The energy gap is 3.21 eV for Zn2NCl, 0 eV for ZrN, 5.1 eV for C4H10N2O4, 0 eV for Li2SrMn2N2, 0 eV for Ba3N, 2.8 eV for LaZrO2N, 3.8 eV for C8H6Cl2N2, 4.5 eV for LaN5Si3, 5.06 eV for Na2H3C3N3O4 and 0.89 eV for Sr3BiN.